SbO2 has a 3.26 eV bandgap. KBe2BO3F2 is an insulator whose bandgap is 8.43 eV.